| Compound | Eg (eV) |
|---|---|
| DyNiSb | 0.13 |
| palladium antimonide (PdSb) | 0 |
| Cs2Sb2Sn3S10 | 2.34 |
| Ca(ZnSb)2 | 0.26 |
| Sb2Zr3 | 0 |
| Ba2Mn2Sb2O | 0.59 |
| antimony trifluoride | 4.3 |
| gold diantimonide (AuSb2) | 0 |
| TiIrSb | 2.4 |
| Nb3Sb | 0 |